EuScCuS₃ is characterized by an energy gap of approximately 1.63 eV. GdScS₃ has a 2.1 eV energy gap. The conduction band of AgScO₂ lies 3.8 eV above its valence band. For Sc₆OsTe₂, the energy gap is zero. The conduction band of Ba₃Sc₂Ag₂Se₂O₅ lies about 2.58 eV above its valence band. For scandium orthovanadate, the energy gap is approximately 3.49 eV.